For ThIrSi, the energy gap is zero.

Pentamolybdenum trisilicide is metallic, so its energy gap is 0 eV.

The energy gap of palladium monosilicide (PdSi) is 0 eV, as it is metallic.

Silicon monoarsenide (SiAs) is known to have an energy gap of 1.45 eV.

Cu₂SiS₃ is known to have an energy gap of 2.56 eV.

With an energy gap of approximately 0.85 eV, iron disilicide is a semiconductor.